The forbidden gap is 0 eV for Na2MgPb, 7.9 eV for Ca0.999Eu0.001MgSi2O6, 6.97 eV for Ba2Mg(BO2)6, 0 eV for HgMg3, 4.76 eV for Zn0.4Mg0.6WO4, 2.6 eV for Mg3As2, 4.12 eV for Li4MgGe2S7, 0 eV for InMg3, 1.8 eV for MgBi2O6 and 2.0 eV for MgGeP2.